The conduction band of CsCdDySe₃ lies around 2.57 eV above its valence band. Another example is cesium hexaiodoplatinate(IV) (Cs₂PtI₆), with a band gap of around 1.3 eV. The band gap is 3.1 eV in Cs₄GeP₄S₁₂, against 2.9 eV in cesium europium bromide (CsEuBr₃). The accepted value for the band gap of Cs₂FeAgCl₆ is approximately 1.55 eV. Cesium bismuthide is known to have a band gap of about 0.5 eV. The conduction band of CsSmGeSe₄ lies 2.2 eV above its valence band. The valence and conduction bands of Cs₂Ga₂Se₅ are separated by 2.08 eV. How wide is the band gap in Cs₂Tl₂Cl₆? It's around 2.5 eV. The band gap in cesium cadmium trichloride (CsCdCl₃) amounts to 4.75 eV.